dimagnesium nickel tetrahydride
Gap: 1.68 eV

neptunium nitride (NpN)
Gap: 0 eV

neptunium (Np)
Gap: 0 eV

Al₂NpPd₅
Gap: 0 eV

silicon(IV) oxide
Gap: 9.0 eV

Eu₄O₄Se₃
Gap: 1.26 eV

NdVO₄ (zircon)
Gap: 3.72 eV

cesium monoxide
Gap: 2.0 eV

Y₃GaO₆
Gap: 5.49 eV

strontium chromate
Gap: 2.44 eV